Li3VO4 has a 3.87 eV energy gap.

What is the energy gap of LiSi2N3? It is 6.4 eV.

The conduction band of LiMgVO4 lies about 3.43 eV above its valence band.

With an energy gap of 4.0 eV, Li2SnTeO6 is a wide-gap material.

The conduction band of LiCoPO4 lies about 4.6 eV above its valence band.

Li2HgGeSe4 is known to have an energy gap of around 2.27 eV.